{"formula": "N2 (P63/mmc): Temperature (ITS-90) of the orientational-ordering transition of solid nitrogen at low pressure: hexagonal, orientationally disordered beta-N2 (P6_3/mmc) is stable above it and cubic, ordered alpha-N2 (Pa-3, also described as P2_13) below it", "source": "experimental", "value [K]": 35.62}